Measured properties

## LiCu2P2 (I4/mmm)
Measured results
unit cell: a = 3.887 Å, c = 9.55 Å, 14.43 Å³ per atom

## CuCr1.1Sn0.9S4 (Fd-3m, 96.94% dense, 300 K)
Measured results
unit cell: a = 10.152 Å